According to lab measurements, TlAsS2 (P21/c) has a unit cell of 25.73 Å³ per atom.

In the laboratory, Na2FeH4C5N6O3 (Pnnm, 293 K) shows a unit cell of a = 6.207 Å, b = 11.915 Å, c = 15.583 Å, 13.72 Å³ per atom.

In the laboratory, CsS3 (P-1, 293 K) shows a unit cell of a = 4.658 Å, b = 9.174 Å, c = 11.537 Å.

According to lab measurements, Zn0.95Cu0.05Ga2O4 (Fd-3m) has a unit cell of a = 8.332 Å.

In the laboratory, LaGa3Cu (I4mm, 293 K) shows a unit cell of a = 4.284 Å, c = 10.448 Å, 19.17 Å³ per atom.

In the laboratory, NbIr3 (Pm-3m) shows a unit cell of a = 3.89 Å, 14.72 Å³ per atom.

In the laboratory, Co2C5SO5 (P21/c) shows a unit cell of 16.27 Å³ per atom.

According to lab measurements, U3Bi4Ni3 (I-43d, cubic Y3Sb4Au3-type) has a unit cell of a = 9.579 Å.

In the laboratory, C8H7CuO2S (Pc, 293 K) shows a unit cell of 10.53 Å³ per atom.

According to lab measurements, BaFMgAs (P4/nmm, powder, LaOAgS-type (1111) tetragonal, 293 K) has a unit cell of a = 4.386 Å, c = 9.592 Å.

In the laboratory, LaNi5 (P6/mmm) shows a unit cell of a = 5.014 Å.

In the laboratory, YFeB4 (Pbam, polycrystal) shows a unit cell of a = 5.9 Å, b = 11.41 Å, c = 3.412 Å.